{"formula": "HfS2 (P-3m1): Thermal activation energy of conduction in HfS2 with 0.16 at% Fe, read as the approximate depth of the donor level below the conduction band edge (0.463 eV in the undoped crystal)", "source": "experimental", "value [eV]": 0.329}
{"formula": "Si (Fd-3m): Height of the gold donor level (+/0) above the valence band edge in Au-doped Si, as the enthalpy for exchanging a hole with the valence band", "source": "experimental", "value [eV]": 0.35}
{"formula": "Sn3O4 (P21/c, powder): Optical band gap of boron-doped Sn3O4 grown with a nominal B:Sn molar ratio of 0.3 in the precursor solution (the boron actually incorporated is not reported); doping widens the gap slightly, from 2.46 eV in the undoped powder", "source": "experimental", "value [eV]": 2.5}
{"formula": "CdTe (F-43m): Upper limit on the height of the Cd vacancy's (2-/-) acceptor level above the valence band maximum of CdTe: the level lies less than 0.47 eV above the band edge", "source": "experimental", "value [eV]": 0.47}
{"formula": "SiC (P63mc, 4-layer polytype): Height above the valence-band edge of the upper group of oxygen-related donor levels in O-implanted 4H-SiC, lower end of a 2.99-3.03 eV range that varies with dose and anneal; dilute O, with O on a C site proposed as the centre's core", "source": "experimental", "value [eV]": 2.99}
{"formula": "CdTe (F-43m, zincblende): hydrostatic gap deformation potential, earlier experiment", "source": "experimental", "value [eV]": -3.4}
{"formula": "PbSe (Fm-3m, powder, 300 K): Bowing parameter b of the room-temperature direct band gap of rock-salt PbSe1-xTex over the whole range x = 0 to 1, defined by Eg = (1-x) Eg(PbSe) + x Eg(PbTe) - b x(1-x). The negative b means that the alloy's gap lies above the straight line between PbSe and PbTe. Uncertainty 0.011 eV", "source": "experimental", "value [eV]": -0.052}
{"formula": "GaP (F-43m): Internal d-d excitation energy (5E to 5T2, the crystal-field splitting) of dilute Fe2+, the singly negative Fe acceptor on the Ga site of GaP", "source": "experimental", "value [eV]": 0.413}
{"formula": "SrTe (Fm-3m, 300 K): Change in the lowest direct optical gap of SrTe across the pressure-induced transition from rock salt (B1) to CsCl type (B2), B2 minus B1 (negative: the gap drops discontinuously, by about 1 eV), at 300 K", "source": "experimental", "value [eV]": -1}
{"formula": "LiInSe2 (Pna21): Hole-trap level above the valence-band maximum (Ev + 0.19 ± 0.03 eV), tentatively assigned to the (0/−) acceptor transition of the In vacancy", "source": "experimental", "value [eV]": 0.19}
{"formula": "PbSe (Fm-3m, film, 295 K): Dilatation deformation potential Dd of the L-point band gap (conduction minus valence band) under biaxial (111) strain, per unit strain. The gap of the [111] valley shifts by Dd*(2*e_inplane + e_normal) + Du*e_normal, tensile strain positive; positive Dd means the gap widens as the volume grows", "source": "experimental", "value [eV]": 4.9}
{"formula": "ZnTe (F-43m): Activation energy (±0.4 eV) of Te tracer self-diffusion in Te-saturated ZnTe, D = 2×10^4 exp(-E/kT) cm2/s. The authors propose interstitial Te as the mobile defect because D rises with Te pressure, so this is its formation plus migration energy at the Te-rich limit, not a formation energy alone", "source": "experimental", "value [eV]": 3.8}
{"formula": "ZnO (P63mc, wurtzite): C4", "source": "experimental", "value [eV]": -1.22}
{"formula": "YbAl3 (Pm-3m, 80 K): Surface core-level shift of the Yb 4f (4f13 final state) doublet: binding energy at surface Yb atoms minus that at bulk Yb atoms, on a cleaved face of unstated orientation (positive means more strongly bound at the surface)", "source": "experimental", "value [eV]": 0.819}
{"formula": "ZnO (P63mc): Approximate threshold photon energy to excite an electron from the singly negative zinc vacancy to the conduction band, leaving the neutral vacancy (optical (0/-) level, measured down from the conduction band)", "source": "experimental", "value [eV]": 2.5}
{"formula": "LiCl (Fm-3m): Photon energy of the absorption peak of the F centre (neutral Cl vacancy) in LiCl assigned to excitation from its bound 1s level up to the conduction band at the X point", "source": "experimental", "value [eV]": 5.8}
{"formula": "SbSI (Pnma, powder): Approximate band gap at which Sb1-xBixSI levels off for Bi fractions x above about 0.5, after a fast, non-linear fall from 1.9 eV in pure SbSI", "source": "experimental", "value [eV]": 1.5}
{"formula": "FeSi (P213): Activation enthalpy of Si self-diffusion in B20 FeSi at 660-810 C, ascribed to Si-sublattice vacancies; it covers vacancy formation and migration together and is not the formation energy alone", "source": "experimental", "value [eV]": 2.3}
{"formula": "InCuSe2 (I-42d, film): Band-gap bowing parameter b for Al replacing In in CuIn1-xAlxSe2, in Eg(x) = (1-x)Eg(CuInSe2) + x Eg(CuAlSe2) - b x(1-x), fitted for x = 0 to 0.59 with end gaps of 1.0 and 2.7 eV; the gap rises with Al, and positive b means it lies below the straight line", "source": "experimental", "value [eV]": 0.62}
{"formula": "Cd (P63/mmc): Enthalpy of formation of one Cd monovacancy in cadmium (positive: energy needed to create it), from the equilibrium vacancy concentration up to the melting point; uncertainty 0.02 eV", "source": "experimental", "value [eV]": 0.4}
{"formula": "AlNi (Pm-3m): Binding enthalpy of a first-neighbour Ni vacancy to a dilute In atom on an Al site in B2 NiAl: upper end of the measured range of 0.18 to 0.24 eV (positive means the In atom attracts the vacancy)", "source": "experimental", "value [eV]": 0.24}
{"formula": "CdTe (F-43m, film): Upper end of the optical band gap of Mo-doped CdTe films, which widens from 1.38 eV to this value as the Mo content is raised (series of undoped and nominally 1-5 wt% Mo films)", "source": "experimental", "value [eV]": 1.54}
{"formula": "SnSe2 (P-3m1, nanostructure, 4 layers): Photon energy of the excitonic absorption feature (local transmittance minimum, above the indirect gap) of a 4-layer SnSe2 flake; it moves to higher energy as layers are added", "source": "experimental", "value [eV]": 2.16}
{"formula": "Al (Fm-3m, surface, (100) face, fcc): work function change on Na adsorption relative to clean Al(001), nearly equal for both phases", "source": "experimental", "value [eV]": -1.6}